Hg3Bi2S2Cl8 is known to have a band gap of around 3.26 eV.

Consider HgIn2Te4, which has a band gap of 0.86 eV.

SrHgSnS4 has a 2.72 eV band gap.

The conduction band of Hg0.85Mn0.15Se lies approximately 0.41 eV above its valence band.

The accepted value for the band gap of Hg3Te2Br2 is 2.7 eV.

For Hg3AsS4Cl, the band gap is 2.41 eV.